It takes about 1.3 eV to lift an electron across the band gap of KHfCuSe3.

Potassium pentadecaphosphide (KP15) is characterized by a band gap of 1.8 eV.

Potassium dihydrogen phosphate has a wider band gap (7.0 eV) than Na0.3K0.7Ag2PS4 (2.89 eV).